Ba₂YTaO₆
Bandgap: 4.6 eV

TaPdTe₅
Bandgap: 0 eV

YTaO₄
Bandgap: 5.1 eV

TaCuS₃
Bandgap: 1.24 eV

Bi₂InTaO₇
Bandgap: 2.81 eV

TaTe₄
Bandgap: 0 eV

Ta₂AlC
Bandgap: 0 eV

Ba₅Ta₄O₁₅
Bandgap: 3.9 eV

Ta
Bandgap: 0 eV

TaAl₃
Bandgap: 0 eV